Band gap
- Rb6(PS5)(P2S10): 2.3 eV
- GaP: 2.26 eV
- K2Ce(PO4)2: 2.46 eV
- ScV0.4P0.6O4: 3.61 eV
- CoP2: 0.34 eV
- HfRuP: 0 eV
- GaPO4: 7.1 eV
- Si4P4Ru: 1.9 eV
- CeZn3P3: 0.37 eV
- CaCd2P2: 1.58 eV